Bandgap
- Zr₂SC: 0 eV
- Pb₃Zr₅: 0 eV
- EuZrS₃: 1.09 eV
- zirconium(IV) selenide (ZrSe₂): 1.2 eV
- BaZr0.96Fe0.04O3: 3.4 eV
- NiZr: 0 eV